Experimental results

| compound | value [meV/GPa^2], lab-measured |
|---|---|
| InP (P63mc, nanostructure): Quadratic hydrostatic pressure coefficient beta of the band gap (A transition, same for B) of wurtzite InP at room temperature, in E0 + alpha*P + beta*P^2; negative means the widening of the gap slows as pressure rises (uncertainty 0.2 meV/GPa^2) | -2.7 |